Take the bandgap of Ga0.2In0.8Sb to be 0.23 eV. LaIn3 has a bandgap of 0 eV. It is a metal. InPd is a metal, with no bandgap. AgInS2 (chalcopyrite) has a bandgap of approximately 1.9 eV.